The forbidden gap is 0 eV for copper, 2.9 eV for Sr3Sc2Cu2Se2O5, 1.2 eV for CuTe2Cl, 0 eV for Cu3Al2, 1.88 eV for Rb2CuCl2Br2, 2.24 eV for Cu0.675Ga0.62Ge0.365S2, 1.46 eV for CuGa0.75In0.25Se2, 0 eV for Cu2Lu, 1.94 eV for Cu2ZnSn0.5Ge0.5S4 and 0 eV for Na3Cu4S4.